The band gap of Ge5Ir3Y2 is 0 eV, as it is metallic. Ir2Y is a metallic conductor, and has no band gap. What is the band gap of Ru2YZn20? It has none, as it is a metal. What is the band gap of Y3GaO6? It is about 5.49 eV. What is the band gap of YCuOSe? It is 2.58 eV. YCu2 is a metal, with no band gap. CoIn8Y2 is a metal, with no band gap. Y2O2Bi is a metallic conductor, and has no band gap. The band gap of Y5Ge3 is 0 eV, as it is metallic. E_g(Ba2YNbO6) = 3.8 eV.